Ir2La
Bandgap: 0 eV

EuIr2Si2
Bandgap: 0 eV

GeIrLa
Bandgap: 0 eV

Be5Ir
Bandgap: 0 eV